Take the band gap of lithium barium fluoride (LiBaF3) to be approximately 9.8 eV. For Li3Sb (hexagonal), the band gap is 1.0 eV. Another example is lithium orthovanadate, with a band gap of 3.87 eV. The band gap is 4.09 eV in LiNb0.3Ta0.7O3, against 4.0 eV in Li2SnTeO6. The band gap is 3.5 eV in LiTa3(Bi2O7)2, against 3.1 eV in Li2SrSnS4. With a band gap of around 1.98 eV, lithium zinc nitride is a semiconductor. What is the band gap of LiNb0.94Ta0.06O3? It is 3.87 eV. It takes 1.5 eV to lift an electron across the band gap of lithium indium ditelluride (LiInTe2).